Li2MgGeO4's band gap is 5.47 eV.

Another example is SrHgGeSe4, with a band gap of 2.42 eV.

With a band gap of around 3.81 eV, Li0.95Zn0.05Ge1.95Ga0.05N3 is a wide-gap material.

The band gap of ZnGeAs2 is 1.15 eV.